Band-gap energy
- LuMo6S8: 0 eV
- lutetium phosphate (LuPO4): 8.27 eV
- LuFeO3: 2.06 eV
- Al2Lu: 0 eV